According to lab measurements, Sr2Mg(BO3)2 (C2/m) has a melting point of 1543 K.

According to lab measurements, Zn3As2 (Fm-3m) has a melting point of 1288 K.

According to lab measurements, CsCSN (Pm-3m) has a melting point of 479 K.

In the laboratory, Cu2S (Fm-3m) shows a melting point of 1403 K.

According to lab measurements, YSc (Im-3m) has a melting point of 1638 K.

In the laboratory, TlCl (Pm-3m) shows a melting point of 704.1 K.

In the laboratory, AlRh (Pm-3m) shows a melting point of 2333 K.

In the laboratory, C4H2N4S4 (C2/c) shows a melting point of 384 K.

In the laboratory, Mg3Bi2 (Im-3m) shows a melting point of 1094 K.

In the laboratory, CdGeP2 (I-42d) shows a melting point of 1063 K.

In the laboratory, CsAgPSe3 (P21/c, powder) shows a melting point of 867 K.

In the laboratory, Ti5Ge3 (P63/mcm, polycrystal) shows a melting point of 2253 K.

According to lab measurements, CaTiSiO5 (C2/c) has a melting point of 1655 K.

In the laboratory, ZnF2 (P42/mnm) shows a melting point of 1220 K.

In the laboratory, NiO (Fm-3m) shows a melting point of 2230 K.

In the laboratory, C6H4N2O (P21/c) shows a melting point of 496 K.

According to lab measurements, DyCl3 (C2/m) has a melting point of 927 K.

In the laboratory, Cs3LaBr6 (Fm-3m) shows a melting point of 1013 K.

In the laboratory, CaB6 (Pm-3m) shows a melting point of 2508 K.

In the laboratory, CoAl2O4 (Fd-3m) shows a melting point of 2228 K.

According to lab measurements, BaGa4Se7 (Pc) has a melting point of 1323 K.

According to lab measurements, MnSi (P213) has a melting point of 1543 K.

According to lab measurements, CsCu2I3 (Cmcm, powder) has a melting point of 647 K.

In the laboratory, NpO2 (Fm-3m) shows a melting point of 3070 K.